Reported measurements

formula & method & Vickers hardness [GPa] \\
\hline
PrB6 (Pm-3m, load 0.98 N) & experiment & 24.2 \\